The forbidden gap of BaZr0.92Fe0.08O3 is approximately 3.2 eV. For triiron aluminide (Fe₃Al), the forbidden gap is zero. The conduction band of bismuth iron chromium oxide lies about 1.5 eV above its valence band. La(FeP)₂ is a metal (E_g = 0 eV). PtFe has a forbidden gap of 0 eV. It is a metal. Iron diselenide (FeSe₂) has a forbidden gap of around 0.9 eV. With a forbidden gap of around 0.12 eV, EuCu₃Fe₄O₁₂ is a narrow-gap material. YFe₄P₁₂ has no forbidden gap: it is a metal. Tm₂Fe₃Si₅ is a metal (E_g = 0 eV). BaFe₂(PO₄)₂ is a semiconductor whose forbidden gap is 1.5 eV.